CsSnCl2.7Br0.3 has a wider band gap (2.71 eV) than stannous oxide (0.7 eV).

K2Ag2Sn2S6 is a semiconductor. Its band gap is 2.43 eV.

The band gap is 2.2 eV in NaK3Sn3Se8, against 0.94 eV in AgInSnSe4.

Consider tritin tetraoxide, which has a band gap of about 2.9 eV.

K2Sn2S5 possesses a band gap of 2.36 eV.

Nb3Sn2 is a metal, with no band gap.

The band gap of Tl4Sn5S12 is around 1.51 eV.

HgSn has no band gap: it is a metal.